E_g(zinc diarsenide) = 0.92 eV. The band gap of Sr2Ni0.2Zn0.8TeO6 is 4.05 eV. E_g(CZGeSe (Cu₂ZnGeSe₄)) = 1.63 eV. E_g(zinc nitride fluoride (Zn₂NF)) = 2.8 eV.